Measured properties

By experiment, one obtains for InPS4 (I-4) an elastic constant C16 of 0.3 GPa.